Reported measurements

| formula | unit cell, experimental |
|---|---|
| UH10N2O7 (Pbcn) | a = 5.789 Å, b = 11.55 Å, c = 11.666 Å, 9.75 Å³ per atom |
| KIn2F7 (P21/m) | 14.44 Å³ per atom |
| V2Cu2O7 (Fdd2) | a = 8.392 Å, b = 20.676 Å, c = 6.446 Å, 12.71 Å³ per atom |
| In0.75179Pb0.24821 (I4/mmm, 78 K) | c = 4.492 Å |
| MnV2O4 (I41/a, powder, tetragonal distorted spinel, 6 K) | a = 6.056 Å, c = 8.473 Å |
| K3Sb (P63/mmc) | a = 6.037 Å |
| Y3Ir (Pnma, powder, cementite Fe3C-type orthorhombic, Pnma setting) | a = 7.247 Å, b = 9.276 Å, c = 6.404 Å |
| C2H4ONF (P-1) | 9.67 Å³ per atom |
| Rb2PdCl6 (Fm-3m) | a = 9.99 Å, 27.69 Å³ per atom |
| AlCuO2 (R-3m) | a = 2.863 Å, c = 16.979 Å, 10.04 Å³ per atom |
| FeS (P4/nmm) | c = 5.031 Å |
| Sr2Mn3Bi2O2 (I4/mmm) | c = 20.55 Å |